Dy2O3 possesses a bandgap of about 5.0 eV.

BaCuSeF has a wider bandgap (3.0 eV) than Cu2CdGeS4 (2.05 eV).

Cu2CdSiS4 possesses a bandgap of 2.45 eV.

Take the bandgap of EuErCuSe3 to be 1.79 eV.

CuAl0.75Ga0.25O2 exhibits a bandgap of around 3.17 eV.